Ge38Sb8I8's band gap is 1.16 eV.

Cs3Bi2I6Cl3 (E_g = 2.07 eV) is a semiconductor.

Take the band gap of RbPb2Br4I to be 2.94 eV.

Another example is holmium orthovanadate, with a band gap of around 3.79 eV.

The conduction band of holmium ferrite (HoFeO3) lies around 2.07 eV above its valence band.

Ho4O4Se3 is a semiconductor whose band gap is about 1.34 eV.